Band gap
- BiOCl: 3.22 eV
- NbAgSe2O7: 3.12 eV
- Li4WO5: 4.0 eV
- ZrSiO4: 6.5 eV
- NiO: 3.85 eV
- Ta2O5: 4.0 eV